Bandgap
- CuBiSCl2: 1.44 eV
- CuGaSnSe4: 1.42 eV
- Cu2ZnSnSe4: 1.0 eV
- CuIn3Se5: 1.21 eV
- LaNi2Cu3: 0 eV
- K2Cu2GeS4: 2.3 eV